Measured properties

formula, source, Néel temperature [K]
"CeMnAsO (P4/nmm, of the Mn moments, by neutron diffraction, on a powder, for Mn)", lab-measured, 347
BaNi2P2O8 (R-3), lab-measured, 24